lithium magnesium germanate (Li2MgGeO4)
Band gap: 5.47 eV

magnesium telluride (MgTe)
Band gap: 3.5 eV

trimagnesium diarsenide
Band gap: 2.6 eV

magnesium monoxide (MgO)
Band gap: 7.8 eV

magnesium germanium phosphide
Band gap: 2.0 eV

Mg3Al2Si3O12
Band gap: 8.7 eV